| Compound | $E_g$ (eV) |
|---|---|
| Ba2As2S5 | 2.02 |
| Be | 0 |
| BeO | 10.6 |
| Be5Os | 0 |